Eg(zinc carbodiimide (ZnCN2)) = 4.32 eV.

Ba3N is a metallic conductor, and has no band gap.